Strontium gallate is characterized by a band gap of approximately 4.7 eV. The band gap in NaV₂O₅ amounts to approximately 0.9 eV. For lead carbonate, E_g = 4.4 eV. Copper(II) tantalate (CuTa₂O₆) is a semiconductor with a band gap of around 2.4 eV.